$E_g$(Lu2Si2O7) = 7.15 eV. Na2FeH4C5(N2O)3 ($E_g$ = 2.45 eV) is a semiconductor. CsIO3 has a gap of around 4.2 eV. LiNiPO4 is characterized by a gap of 5.1 eV. What is the gap of LaOMnAs? It is 1.07 eV. Consider CdSnO3, which has a gap of 3.0 eV.